Table 5. Band gap of some solids
Material	Eg (eV)
CuTeCl	1.4
Cs3Bi2Br6.75Cl2.25	2.67
K2PdCl4	1.83
TiOCl	1.8
CsCl	8.3
Hg2Cl2	3.5
Zn2NCl	3.21
CsCdCl3	4.75
Ag6PS5Cl	2.01
C16H24Br2Cl2CuN2	2.09